Laboratory data

composition, source, vacancy formation energy [eV]
"V (Im-3m, by positron annihilation)", lab-measured, 2.07